Ca2CdTeO6
Bandgap: 3.9 eV

Cd3In2Te6
Bandgap: 1.16 eV

Cd0.95Mn0.05Te
Bandgap: 1.66 eV

Cd0.97Be0.03Te
Bandgap: 1.61 eV